Values from experiment

[experimental] LaGaO3 (R-3c): Volume of one LaO12 polyhedron (volume per formula unit less the GaO6 octahedron) in R-3c LaGaO3 at a hydrostatic pressure of 2.356 GPa, just above the transition from Pbnm: value = 48.024 A^3
[experimental] P (R-3m, 298 K): Volume of the two-atom rhombohedral cell of A7 phosphorus under 6.05 GPa of hydrostatic pressure at 298 K (it falls to 27.918 A^3 at 9.72 GPa): value = 29.209 A^3
[experimental] LaNbO4 (C2/c, polycrystal, 99% dense): Unit-cell volume (4 formula units) of monoclinic LaNbO4 with 5% of Nb replaced by As, at room temperature (undoped: 332.79 A^3): value = 333 A^3
[experimental] ScF3 (Pm-3m, powder, 298 K): Cubic unit-cell volume at room temperature and ambient pressure with 40% of Sc replaced by Zr (charge balanced by interstitial F); smaller than the 64.640 A^3 of undoped ScF3: value = 63.312 A^3
[experimental] MnO2 (Pnma): Unit-cell volume of rutile-type MnO2 (pyrolusite, P42/mnm, 2 formula units) at room conditions, against 119.69 A^3 (4 formula units) for Pnma ramsdellite from the same specimen: going from Pnma to rutile shrinks the volume per formula unit by 6.9%: value = 55.715 A^3
[experimental] ScF3 (Pm-3m, powder, 298 K): Cubic unit-cell volume at room temperature and ambient pressure with 20% of Sc replaced by Zr (charge balanced by interstitial F); smaller than the 64.640 A^3 of undoped ScF3: value = 64.138 A^3
[experimental] TaC (Fm-3m, powder, 1073 K): Volume of the cubic unit cell when heated to 1073 K under 29.4 GPa (± 0.12 A^3). It is larger than the 82.02 A^3 measured at 296 K under nearly the same pressure, 29.5 GPa: value = 82.65 A^3
[experimental] MnSbSe2I (C2/m, 293 K): Volume of the conventional C2/m cell (Z = 4) at 293 K with all Sb replaced by Bi (x = 1, MnBiSe2I). This is the volume itself, not a change; it is larger than the 543 A^3 quoted for MnSbSe2I, which was measured at 153 K, so part of the difference is thermal expansion: value = 559 A^3